ScGa3 is a metal, with no band gap.

Scandium diboride is a metallic conductor, and has no band gap.